Reported measurements

## SrFeO3 (Pm-3m): Co fraction x in SrFe1-xCoxO3 up to which the ground state stays helimagnetic; more Co gives a cluster glass, then a ferromagnet from x = 0.2
Experimental results
value: 0.05 Co fraction x on the Fe site